The forbidden gap is 1.7 eV for AgGaSnSe₄, 1.56 eV for BaHgSe₂, 0 eV for SnMo₆S₆Se₂, 1.58 eV for AgInGeSe₄, 4.05 eV for magnesium selenide and 2.9 eV for Cs₂HgSe₂.